Band gap
- NdInO₃: 4.13 eV
- NdPt₃Si: 0 eV
- CsNdNb₂O₇: 3.64 eV
- Nd₄(GeS₄)₃: 2.62 eV
- NdOs₄As₁₂: 0 eV
- NdFeO₃: 2.06 eV